The bandgap of Ba4In8Sb16 (0.1 eV) is narrower than that of Ti0.95Sb0.05O2 (3.1 eV).

HgSb4S8 (Eg = 1.68 eV) is a semiconductor.

TmSbPd has a 0.09 eV bandgap.

The conduction band of Cs3Sb1.48Bi0.52Cl9 lies approximately 2.83 eV above its valence band.

For AgSbS2, the bandgap is around 1.72 eV.

SbSn is metallic, so its bandgap is 0 eV.

Nb3Sb has a bandgap of 0 eV. It is a metal.

For LaRhSb, the bandgap is zero.

Mg3Sb1.5Bi0.5 is known to have a bandgap of 0.28 eV.